Another example is Li2PdO3, with a band gap of 2.29 eV. BaB2O4 has a 6.2 eV band gap. AgIn0.95Sn0.05O2 and Bi0.5Na0.5TiO3 have band gaps of 2.05 and 3.3 eV, respectively. Na2SnO3 possesses a band gap of 4.2 eV. The conduction band of DyCrO3 lies 3.28 eV above its valence band.